$E_g$(Tl3Bi3(PS4)4) = 1.88 eV. Ba3In2Cu2S2O5 is a semiconductor with a forbidden gap of 1.77 eV.